Table 8. Bandgap of some solids
Material	$E_g$ (eV)
AgMnO₂	1.43
Ag₃SI (β)	1.11
Cs₂BiAgBr₆	2.19
Ag₅P(S₂Cl)₂	2.71